The band gap is 4.5 eV in NaAl(MoO4)2, against 4.13 eV in HgSO4.